KSnAs is a semiconductor whose band gap is 0.65 eV.

AsRh is a metal, with no band gap.

VAs is a metal ($E_g$ = 0 eV).

For AsOsZr, the band gap is zero.